| Crystal | Band gap (eV) |
|---|---|
| TiRh | 0 |
| Ca0.98Mg0.02TiO3 | 3.44 |
| cadmium metatitanate (CdTiO3) | 2.8 |
| Ti0.9532V0.0468O2 | 3.12 |
| NiTi | 0 |
| Ba2ZrTiO6 | 3.3 |
| Li2TiTeO6 | 3.67 |
| barium titanium selenide (BaTiSe3) | 0.2 |
| Sr3Ti2O5F4 | 3.51 |
| TiO2 (rutile) | 3.0 |